Experiments find that C4H4ON4 (P21/c, 293 K) has a unit cell of 11.8 Å³ per atom.
Experiment gives Ag2ZnSiO4 (Pc, powder) a unit cell of a = 5.42 Å.
Experiments find that PrCrO3 (Pnma, powder, 300 K) has a unit cell of a = 5.48 Å, b = 7.72 Å, c = 5.45 Å.
Experiment gives Sc0.035Ga0.965N (P63mc, film) a unit cell of a = 3.2 Å, c = 5.19 Å.
Experiment gives YbSbPd (F-43m) a unit cell of a = 6.46 Å, 22.4 Å³ per atom.
Experiments find that TmNiO3 (P21/c) has a unit cell of 10.4 Å³ per atom.
Experiment gives CeIrIn (P-62m) a unit cell of a = 7.58 Å, c = 4.06 Å.
Experiment gives HoFeO3 (Pnma, orthorhombic perovskite (Pbnm), Pbnm setting, 300 K) a unit cell of b = 5.59 Å, c = 7.6 Å.